LaMnPO is characterized by a bandgap of approximately 1.0 eV.

The accepted value for the bandgap of La3Se4Cl is around 1.75 eV.

The accepted value for the bandgap of La5Ti2AgS5O7 is around 2.2 eV.

LaGa2 is a metal, with no bandgap.

The bandgap in lanthanum aluminate amounts to 5.6 eV.

The bandgap of La4As3 is 0 eV, as it is metallic.

Lanthanum tritelluride has a bandgap of 0 eV. It is a metal.

Na2La2Ti3O10 has a 3.5 eV bandgap.

The bandgap of Fe2Ge2La is 0 eV, as it is metallic.

It takes about 3.65 eV to lift an electron across the bandgap of La2MoO6.